Experimental results

| formula | unit cell, experimental |
|---|---|
| YCrO3 (Pnma, powder, orthorhombic perovskite, Pnma setting, 12 K) | a = 5.52 Å, b = 7.52 Å, c = 5.23 Å |
| LiIO3 (P6322) | a = 5.48 Å, c = 5.18 Å, 13.5 Å³ per atom |
| PbTe (Fm-3m, rocksalt, 250 K) | a = 6.45 Å |
| Te (P3121) | a = 4.46 Å, c = 5.92 Å, 34.0 Å³ per atom |